The forbidden gap of CeRh3C is 0 eV, as it is metallic.

For BaRh2P2, the forbidden gap is zero.